The gap is 0.07 eV for YRuO3 and 0 eV for RuBe2.